Table 2. Bandgap of some solids
Material	E_g (eV)
SrSnP	0
strontium pyrovanadate (Sr₂V₂O₇)	2.97
Sr₂MnGe₂OS₆	3.2
SrGeOSe₂	3.16